Table 4. Band gap of some solids
Material	E_g (eV)
NbNi2Ga	0
Cu0.68Ga0.64Ge0.35S2	2.3